The conduction band of ruthenium diselenide (RuSe₂) lies around 0.9 eV above its valence band. Pb0.94Sn0.06Se0.94Te0.06 is a narrow-gap material whose bandgap is approximately 0.16 eV. The bandgap in GaTe0.65Se0.35 amounts to about 1.8 eV. Pb₂Se₂O₇ exhibits a bandgap of about 3.49 eV. The conduction band of SnS1.4Se0.6 lies about 1.65 eV above its valence band. With a bandgap of 1.77 eV, GaSe0.32Te0.68 is a semiconductor. Take the bandgap of HfS1.66Se0.34 to be 1.73 eV. The conduction band of Cu₃PS₃Se lies 2.06 eV above its valence band. With a bandgap of 2.13 eV, TlErP₂Se₆ is a semiconductor. How wide is the bandgap in Tl₄PbSe₃? It's around 0.34 eV.